The bandgap in lithium orthovanadate (Li3VO4) amounts to 3.87 eV.

What is the bandgap of lutetium monosilicate (Lu2SiO5)? It is 6.6 eV.

It takes around 0.31 eV to lift an electron across the bandgap of Dy4Ti(SeO)4.

Potassium bismuthate possesses a bandgap of 2.04 eV.